The valence and conduction bands of InAs0.66P0.34 are separated by approximately 0.7 eV. $E_g$(Zn4In2S7) = 2.79 eV. What is the band gap of Hf2InC? It has none, as it is a metal. GaInP2 is a semiconductor whose band gap is approximately 1.9 eV.